Laboratory data

MnCoSi (Pnma, polycrystal): Sommerfeld electronic heat-capacity coefficient (a measure of the density of states at the Fermi level) of metallic, antiferromagnetic MnCoSi with 5% of the Si replaced by Ge, per mole of formula units; unsubstituted MnCoSi gave 6.7 mJ/(mol K^2) in the same study by measurement -> value 5.2 mJ/(mol K^2)